Band gap
- NaMnPO₄: 5.18 eV
- La₂TiZnO₆: 3.9 eV
- Ca₃Ti₂O₇: 3.94 eV
- Ba₃Sc₂Cu₂Se₂O₅: 3.09 eV